Ti0.95Sb0.05O2
Bandgap: 3.1 eV

bismuth tetratitanate
Bandgap: 3.24 eV

TiNi₂Al
Bandgap: 0 eV

Y0.667Cu3Ti4O12
Bandgap: 1.8 eV

PbHg₃Ti₄O₁₂
Bandgap: 2.12 eV

iron orthotitanate
Bandgap: 2.12 eV